Table 1. Energy gap of some solids
Material	E_g (eV)
Rb1.54Cu0.77Ti7.23O16	2.35
Pb₂WO₅ (C2/m)	3.9
Zn₂GeO₄	4.68
Ba₅Nb₄O₁₅	3.8
(Al0.11Ga0.89)2O3	4.88
BaPd(SeO₃)₂	2.15
Sr₂MgMoO₆	2.7
LaCuOTe	2.31
NaNO₂	3.14
La₂Mo₃O₁₂	3.6